Consider lithium calcium aluminum fluoride, which has a bandgap of 12.65 eV. How wide is the bandgap in tristrontium aluminate (Sr3Al2O6)? It's 6.3 eV. Al2NpPd5 has no bandgap: it is a metal. Tantalum trialuminide (TaAl3) is metallic, so its bandgap is 0 eV. For nickel trialuminide, the bandgap is zero. Consider nickel aluminum oxide, which has a bandgap of about 3.34 eV.